Table 8. Band gap of some solids
Material	E_g (eV)
BaSnO3	3.1
AgGaSnSe4	1.7
CsSn0.66Ge0.34Br3	1.9
Na2SrSnS4	3.12
TlGaSnSe4	1.95
Cs2SnCl4.86Br1.14	4.03